Values from experiment

formula & method & magnetic order \\
\hline
NaGdO2 (I41/amd, at low temperature) & experiment & antiferromagnetic \\
CeIrGe3 (I4mm, powder, BaNiSn3-type tetragonal, 1.5 K) & experiment & antiferromagnetic \\
GeRuTm (Pnma, of the Tm moments, down to 1.72 K, by SQUID magnetometry, on a polycrystal, for Tm) & experiment & none \\
HoMnO3 (P63cm, hexagonal) & experiment & antiferromagnetic \\
MoTe2 (P63/mmc, at 15 K, by nuclear magnetic resonance, on a powder) & experiment & none \\
EuSi2 (I41/amd, by magnetic susceptibility, on an epitaxial film, at low temperature) & experiment & antiferromagnetic \\
HoGeAu (P63mc, with k = (1/2, 0, 0), at 1.3 K, by neutron diffraction, on a powder) & experiment & antiferromagnetic \\
CePdIn (P-62m, at 0.1 K, by magnetisation, on a single crystal) & experiment & antiferromagnetic \\
GaNi3 (Pm-3m) & experiment & none \\
BiMnO3 (C2/c, monoclinic distorted perovskite) & experiment & ferromagnetic \\
Gd2Be2GeO7 (P-421m, down to 0.49 K, by magnetic susceptibility and magnetisation, on a powder) & experiment & antiferromagnetic \\
PrFeSi2 (Cmcm, of the Pr moments, at low temperature, for Pr) & experiment & ferromagnetic \\
YbAlB4 (Pbam, down to 0.4 K, by heat capacity) & experiment & none \\
CeIrSb (Pnma, down to 5 K, by antimony NMR, on a powder) & experiment & none \\
RhSnU (P-62m, at low temperature) & experiment & ferromagnetic \\
CrF2 (P21/c, powder, monoclinic distorted rutile) & experiment & antiferromagnetic \\
VBO3 (R-3c, at 4.2 K, from magnetisation curves, on a single crystal) & experiment & ferromagnetic \\
PdCoO2 (R-3m, by magnetic susceptibility and heat capacity, on aligned single crystals) & experiment & none \\
Eu (Im-3m, in a helical pattern, down to 4 K, by neutron diffraction, on filings) & experiment & antiferromagnetic \\
NaV(SiO3)2 (C2/c, by Raman scattering, on a powder, at low temperature) & experiment & antiferromagnetic \\
TbMn2Si2 (I4/mmm, with Mn moments canted between layers) & experiment & ferrimagnetic \\
Ge2Pd2Yb (I4/mmm) & experiment & none \\
CsFeF4 (P4/nmm) & experiment & antiferromagnetic \\
HoIr2 (Fd-3m, of the Ho moments, by neutron diffraction, for Ho) & experiment & ferromagnetic \\
Y2C (R-3m, down to 0.024 K, by muon spin rotation, on a polycrystal and a single crystal) & experiment & none \\
Ba2CoUO6 (Fm-3m, of the Co moments, by magnetic susceptibility and specific heat, on a polycrystal, at low temperature, for Co) & experiment & ferromagnetic \\
CFe2Si2Tm2 (C2/m, of the Tm moments, by neutron powder diffraction, on a polycrystal, at low temperature, for Tm) & experiment & antiferromagnetic \\
CeMgSn (Pnma, powder, TiNiSi-type orthorhombic) & experiment & antiferromagnetic \\
CeCuSi (P63/mmc, down to 1.3 K, by magnetic susceptibility and specific heat, on a polycrystal) & experiment & ferromagnetic \\
FeCr2O4 (I41/amd, in a conical pattern) & experiment & ferrimagnetic \\
CePt5 (P6/mmm) & experiment & antiferromagnetic \\
Al2Pd5Pu (I4/mmm, by magnetisation, heat capacity and resistivity, at low temperature) & experiment & antiferromagnetic \\